Measured properties

compound, source, Young's modulus [GPa]
"ZnSb (Pbca, 300 K)", measured, 80.6
Mo0.8165Ta0.1812W0.0017Ti0.0005 (Im-3m), measured, 260.1
"Ni3Al (Pm-3m, ceramic, cubic L12, 300 K)", measured, 203.1
"TiC (Fm-3m, polycrystal, 300 K)", measured, 489
Ti2SnC (P63/mmc), measured, 207.4
Tm2O3 (Ia-3), measured, 179.2
MgO (Fm-3m), measured, 294
Nb1.08Mn1.92 (P63/mmc), measured, 203
Sc (P63/mmc), measured, 74.4
CoSb3 (Im-3), measured, 148
"Sm2Zr2O7 (Fd-3m, powder)", measured, 231
Al0.9Si0.1 (Fm-3m), measured, 62
"YH2 (Fm-3m, polycrystal)", measured, 139
"Al (Fm-3m, film)", measured, 76
Rh (Fm-3m), measured, 373
"Ti0.4Zr0.6 (P63/mmc, 298 K)", measured, 89.5